[experimental] AuCN (P6mm, by Mössbauer spectroscopy, for Au): quadrupole splitting = 7.95 mm/s
[experimental] KAuS (Cmcm, at 4.2 K, by Mössbauer spectroscopy, for Au): quadrupole splitting = 6.694 mm/s
[experimental] FeAs2 (Pnnm, roughly, at 298 K, for Fe): quadrupole splitting = 1.68 mm/s
[experimental] SrFe2As2 (I4/mmm, at 298 K, by Mössbauer spectroscopy, on a powder, for Fe): quadrupole splitting = 0.13 mm/s
[experimental] Ba3NbFe3Si2O14 (P321, at 27 K, by Mössbauer spectroscopy, for Fe): quadrupole splitting = 1.29 mm/s
[experimental] LiFePO4 (Pnma, at room temperature, by Mössbauer spectroscopy, on a powder, for Fe): quadrupole splitting = 2.964 mm/s